Measured properties

According to lab measurements, BaTiO3 (P4mm) has an elastic constant C44 of 56.2 GPa.
According to lab measurements, ZnS (F-43m, 300 K) has an elastic constant C44 of 46.13 GPa.
In the laboratory, MnO (Fm-3m) shows an elastic constant C44 of 78.6 GPa.
In the laboratory, Na (Im-3m) shows an elastic constant C44 of 4.3 GPa.
According to lab measurements, Ca(HO)2 (P-3m1) has an elastic constant C44 of 12 GPa.
According to lab measurements, Ga2O3 (C2/m) has an elastic constant C44 of 47.8 GPa.
In the laboratory, AlN (P63mc, film, wurtzite) shows an elastic constant C44 of 118 GPa.
In the laboratory, Cr3Si (Pm-3n) shows an elastic constant C44 of 128.7 GPa.